| Material | Forbidden gap (eV) |
|---|---|
| CsInTe2 | 2.16 |
| InSb2S4Cl | 1.8 |
| SmInO3 | 4.12 |
| indium monoarsenide | 0.36 |
| GaInO3 | 3.3 |
| Li2In2GeS6 | 3.45 |